For C (diamond), $E_g$ = 5.47 eV. The band gap of WC is 0 eV, as it is metallic. H4Pb3C4Br4O4 is a wide-gap material whose band gap is 3.71 eV. The band gap in B4C amounts to 2.09 eV. Another example is PbCO3, with a band gap of 4.4 eV. CdHgC4(SN)4 has a band gap of about 3.27 eV. CH4N2O is an insulator with a band gap of around 6.18 eV. Sc3CoC4 has a band gap of 0 eV. It is a metal. For VC0.5, the band gap is zero. The band gap of Y2C is 0 eV, as it is metallic.